Laboratory data

compound & method & resistivity [μΩ cm] \\
\hline
FePt (P4/mmm, film, 34 nm, in the basal plane, 270 K) & experiment & 33 \\
CaPtIn2 (Cmcm, 295 K) & experiment & 20 \\
Cr2GeC (P63/mmc, film, 295 K) & experiment & 66 \\
Ba(FeAs)2 (I4/mmm, in the basal plane, 295 K) & experiment & 260 \\
ThPS (P4/nmm, in the basal plane, 300 K) & experiment & 64 \\
ScAs (Fm-3m, powder, 300 K) & experiment & 219 \\
KCu4S3 (P4/mmm, in the basal plane, 295 K) & experiment & 120 \\
Ag (Fm-3m, polycrystal, 293 K) & experiment & 1.587 \\
Nb3Sb (Pm-3n, 300 K) & experiment & 72 \\
PdSi (Pnma, film, 295 K) & experiment & 18 \\
PdCrO2 (R-3m, delafossite, in the basal plane, 295 K) & experiment & 9 \\
Ta (Im-3m, 273 K) & experiment & 12.2 \\